Cu2ZnSnS1.84Se2.16 is known to have a gap of 1.27 eV. Thallium vanadium sulfide (Tl3VS4) (E_g = 1.8 eV) is a semiconductor. The gap of K2Hg3Sn2S8 is 2.4 eV. K4GeP4S12 is a semiconductor with a gap of around 3.0 eV.